Bandgap
- Ge8Sb2Te11: 0.58 eV
- Ge0.825Sn0.175: 0.38 eV
- germanium(IV) sulfide (GeS2): 3.4 eV
- cadmium thiogermanate: 2.52 eV
- Cd4GeSe6: 1.77 eV
- titanium digermanide: 0 eV
- Tl2HgGeSe4: 1.28 eV
- germanium(II) iodide (GeI2): 2.59 eV
- cadmium germanium phosphide (CdGeP2): 1.8 eV
- Cu6Ge6O18: 3.47 eV